Nb₅GaSn₂ is a metal (Eg = 0 eV).

The gap of PdGa₅ is 0 eV, as it is metallic.

Ga0.2In0.8P possesses a gap of 1.54 eV.

LiGaGe₂Se₆ is characterized by a gap of 2.64 eV.

Another example is lithium gallium sulfide (LiGaS₂), with a gap of 4.15 eV.

InGaS₃ is a semiconductor. Its gap is about 2.73 eV.

GaTe0.65Se0.35 has a 1.8 eV gap.

GaMo₃ is a metal (Eg = 0 eV).

The accepted value for the gap of BGSe is 2.64 eV.

The gap of Er₃GaS₆ is about 3.08 eV.